Reported measurements

Q: What nanoindentation hardness has been measured for Cu1.04Pd0.96 (Pm-3m)?
A: 2.8 GPa.

Q: What nanoindentation hardness has been measured for BP (F-43m, polycrystal, load 0.5 N)?
A: 26 GPa.

Q: What nanoindentation hardness has been measured for Hf0.975Zr0.025Al3 (I4/mmm)?
A: 7.6 GPa.

Task: give the experimental result for Ta0.31Ti0.69C (Fm-3m, load 0.006 N).
Answer: nanoindentation hardness 29.2 GPa

Q: What nanoindentation hardness has been measured for PbTe (Fm-3m, (001) face, load 0.001 N, 295 K)?
A: 0.49 GPa.

Task: give the experimental result for Nb1.08Mn1.92 (P63/mmc, load 0.1 N).
Answer: nanoindentation hardness 7.11 GPa

Q: What nanoindentation hardness has been measured for Ni3Sn4 (C2/m)?
A: 5 GPa.

Task: give the experimental result for Al2SiO5 (P-1).
Answer: nanoindentation hardness 18 GPa

Q: What nanoindentation hardness has been measured for Al2O3 (Pna21, polycrystal, load 0.015 N)?
A: 24.2 GPa.

Task: give the experimental result for ZnO (P63mc, (110) face).
Answer: nanoindentation hardness 3.7 GPa

Q: What nanoindentation hardness has been measured for TiBe12 (I4/mmm, polycrystal)?
A: 14.9 GPa.

Q: What nanoindentation hardness has been measured for BaGa2GeS6 (R3)?
A: 4.99 GPa.

Task: give the experimental result for Mg4Zn7 (C2/m, polycrystal).
Answer: nanoindentation hardness 5 GPa

Task: give the experimental result for HfN (Fm-3m, polycrystal, 99.75% dense).
Answer: nanoindentation hardness 26.6 GPa

Task: give the experimental result for Ga2O3 (R-3c, (0001) face).
Answer: nanoindentation hardness 18.7 GPa

Task: give the experimental result for AlN (P63mc, 295 K).
Answer: nanoindentation hardness 18 GPa